C9H8CuN4O (P21, 293 K) by measurement -> unit cell 10.6 Å³ per atom
Nb2As0.8S0.2C (P63/mmc, 293 K) by measurement -> unit cell a = 3.32 Å, c = 11.83 Å
LiFeW2O8 (C2/c, powder, monoclinic wolframite-type double tungstate, 300 K) by measurement -> unit cell a = 9.3 Å, b = 11.43 Å, c = 4.91 Å
NH4ScAs2O7 (P21/c) by measurement -> unit cell a = 7.84 Å, b = 10.66 Å, c = 8.77 Å
C10H8Cl4N2Pt (P-1, 150 K) by measurement -> unit cell a = 5.38 Å, b = 6.93 Å, c = 9.49 Å
H7C3SN2O2 (P-1, 100 K) by measurement -> unit cell 10.4 Å³ per atom
SbH12C6Se2Cl3 (P21/c, 120 K) by measurement -> unit cell 12.9 Å³ per atom
DyCoO3 (Pnma) by measurement -> unit cell a = 5.41 Å, b = 7.4 Å, c = 5.17 Å, 10.3 Å³ per atom
N4H20CoC6O4S2Cl (Fdd2, 296 K) by measurement -> unit cell a = 10.51 Å, b = 17.11 Å, c = 15.7 Å, 9.3 Å³ per atom
VBiO4 (Pbcn) by measurement -> unit cell a = 5.05 Å, b = 12.01 Å, c = 5.32 Å, 13.4 Å³ per atom
Sr2Ti6O13 (C2/m) by measurement -> unit cell 12.4 Å³ per atom
C10H5ClNO (P-1, 93 K) by measurement -> unit cell 10.2 Å³ per atom